Values from experiment

## Ag3As0.2694Sb0.7306S3 (R3c, 299 K)
Experimental results
unit cell: a = 10.984 Å, c = 8.723 Å

## YbIn4Au2 (P21/m, 293 K)
Experimental results
unit cell: 22.67 Å³ per atom

## CaNdMn2O6.04 (Pnma, 295 K)
Experimental results
unit cell: c = 5.382 Å

## YTaO4 (C2/c, powder)
Experimental results
unit cell: b = 10.922 Å

## KYbS2 (R-3m, 301 K)
Experimental results
unit cell: a = 3.962 Å, c = 21.81 Å, 24.70 Å³ per atom

## Eu2Ru2O7 (Fd-3m)
Experimental results
unit cell: a = 10.252 Å

## Rb2U2O7 (P21/c)
Experimental results
unit cell: 17.53 Å³ per atom

## H9C3SNO3 (P212121, 295 K)
Experimental results
unit cell: a = 5.492 Å, b = 9.061 Å, c = 11.931 Å, 8.73 Å³ per atom

## MnO (Fm-3m)
Experimental results
unit cell: a = 4.442 Å, 10.96 Å³ per atom

## TiPd3 (P63/mmc)
Experimental results
unit cell: a = 5.489 Å, c = 8.964 Å

## Ce2In8Ir (P4/mmm, 298 K)
Experimental results
unit cell: a = 4.671 Å, c = 12.195 Å, 24.19 Å³ per atom

## Rb2NaAlF6 (Fm-3m, 293 K)
Experimental results
unit cell: a = 8.291 Å

## Sn2Pd (I41/acd)
Experimental results
unit cell: a = 6.491 Å, c = 24.353 Å, 21.37 Å³ per atom

## Ba2Co9O14 (R-3m, 296 K)
Experimental results
unit cell: a = 5.696 Å, c = 28.909 Å, 10.83 Å³ per atom

## Ti0.994Nb0.100Al0.906 (P4/mmm)
Experimental results
unit cell: c = 4.06 Å

## PbCl2 (Pnma)
Experimental results
unit cell: c = 9.027 Å